Band-gap energy
- CuInS1.2Se0.8: 1.16 eV
- Zn0.33Cd0.67Se: 1.99 eV